| Material | E_g (eV) |
|---|---|
| ThTeO | 1.45 |
| Ba3Si6O12N2 | 5.25 |